For LaTa3O9, Eg = 3.87 eV. La3GaS5O is known to have a bandgap of about 2.3 eV.